Measured properties

In the laboratory, TbNiGe (Pnma, powder, 35 K) shows a unit cell of a = 6.95 Å, b = 4.231 Å, c = 7.281 Å.

In the laboratory, Sm5Si3O13 (P63/m) shows a unit cell of a = 9.496 Å, c = 7.036 Å, 13.08 Å³ per atom.

According to lab measurements, Ni2P (P-62m, powder) has a unit cell of a = 5.893 Å, c = 3.402 Å.

According to lab measurements, KHoMo2O8 (Pbcn, 273 K) has a unit cell of a = 5.077 Å, b = 18.161 Å, c = 7.934 Å, 15.24 Å³ per atom.

In the laboratory, NaAlSi2O6 (C2/c, 83 K) shows a unit cell of 10.02 Å³ per atom.

According to lab measurements, CaCO3 (Pnma) has a unit cell of a = 5.743 Å, b = 4.962 Å, c = 7.969 Å, 11.35 Å³ per atom.

According to lab measurements, ScCuO2 (P63/mmc, 11 K) has a unit cell of a = 3.216 Å, c = 11.409 Å, 12.78 Å³ per atom.

In the laboratory, La2Cu2O5 (Pbam, 10 K) shows a unit cell of a = 5.535 Å, b = 10.449 Å, c = 3.873 Å, 12.44 Å³ per atom.

In the laboratory, HfH16C6N2Cl4 (Pna21, 293 K) shows a unit cell of a = 14.797 Å, b = 7.552 Å, c = 12 Å, 11.56 Å³ per atom.

According to lab measurements, Y2Mo2O7 (Fd-3m) has a unit cell of a = 10.23 Å, 12.17 Å³ per atom.

In the laboratory, C16H28N2O2Zn (C2, 110 K) shows a unit cell of 8.84 Å³ per atom.

According to lab measurements, C8H6I (R-3m, 294 K) has a unit cell of a = 8.977 Å, c = 15.364 Å, 11.92 Å³ per atom.

According to lab measurements, Ca0.9Eu0.1ZrO3 (Pnma, 300 K) has a unit cell of a = 5.755 Å, b = 8.032 Å, c = 5.614 Å.

According to lab measurements, NbPt3 (Pmmn) has a unit cell of c = 4.873 Å.

In the laboratory, Au4Mn (I4/m, tetragonal Ni4Mo-type) shows a unit cell of a = 6.459 Å, c = 4.042 Å.

According to lab measurements, Fe2H6S3O15 (P21/c, 298 K) has a unit cell of 10.91 Å³ per atom.